The band gap is 3.65 eV for BaSn(PO₄)₂ and 0.78 eV for SnZr0.58Ti0.42Se3.